Measured properties

- C2HN3O2S3 (Pbca, 293 K): unit cell (measured) a = 8.794 Å, b = 11.696 Å, c = 12.854 Å
- BaMn2O3 (C2/m, powder, monoclinic low-temperature antiferromagnetic phase, C2/m setting, 3 K): unit cell (measured) a = 5.606 Å, b = 10.955 Å, c = 3.53 Å
- Rb2CdSiO4 (C2221): unit cell (measured) a = 11.023 Å, b = 11.426 Å, c = 16.725 Å, 16.46 Å³ per atom
- TlSmP2Se6 (P21, powder, 293 K): unit cell (measured) a = 6.767 Å